B4Rh4Tm is a metal ($E_g$ = 0 eV). The bandgap of BN (hexagonal) is 5.96 eV. FeB has a bandgap of 0 eV. It is a metal. The valence and conduction bands of LiBO2 are separated by approximately 7.56 eV. YNiBC is a metal, with no bandgap. B4Rh4Sm is a metal, with no bandgap. Bi2O2(BO2(OH)) is a semiconductor. Its bandgap is 2.85 eV. $E_g$(BS) = 3.1 eV. What is the bandgap of UB2? It has none, as it is a metal. $E_g$(BiB2O4F) = 4.43 eV.